Ba0.4Sr0.6Nb2O6 (E_g = 3.35 eV) is a wide-gap material.

The accepted value for the band gap of SrSnO₃ is 4.16 eV.

The band gap of SrTi(PO₄)₂ is about 3.6 eV.

Ag₂SrSiS₄ is a semiconductor. Its band gap is 2.08 eV.

SrPd₂P₂ is a metallic conductor, and has no band gap.

Sr₂ZnSn₂OS₆ has a band gap of 3.52 eV.